Another example is Tl2Hg3Se4, with a gap of about 1.57 eV. AuTl is metallic, so its gap is 0 eV. How wide is the gap in titanyl fluoride? It's 2.97 eV. The gap of Ti2AlC is 0 eV, as it is metallic. Ti0.96Cu0.04O2 exhibits a gap of 3.06 eV. Pb2Ti4O9F2 possesses a gap of 3.0 eV. Going from titanium diselenide (TiSe2) to trititanium tetranitride (Ti3N4), the gap rises from 0.08 eV to 0.93 eV. The gap is 3.0 eV in bismuth pyrotitanate, against 1.07 eV in titanium trisulfide (TiS3).